Take the bandgap of La₂CaB₁₀O₁₉ to be approximately 8.3 eV. It takes around 3.99 eV to lift an electron across the bandgap of Ca₂BN₂Cl. LuRuB₂ is a metal (Eg = 0 eV). LaBS₃ has a bandgap of 3.18 eV. YB₂ is a metal, with no bandgap. BC₂N is known to have a bandgap of 2.0 eV. The bandgap of Pd₅B₂ is 0 eV, as it is metallic. VB is a metal, with no bandgap. Cr₅B₃ has no bandgap: it is a metal. B₆Th has no bandgap: it is a metal.